| Crystal | Band gap (eV) |
|---|---|
| Cs2SnCl4.25Br1.75 | 3.77 |
| chromium thiobromide (CrSBr) | 1.5 |
| Hg2TeBr3 | 2.03 |
| bismuth(I) bromide (BiBr) | 0.22 |
| lithium bromide (LiBr) | 7.6 |
| CsHgBr3 | 3.0 |